BaIn2O4 is characterized by a band gap of approximately 2.8 eV.

InNi3 is a metallic conductor, and has no band gap.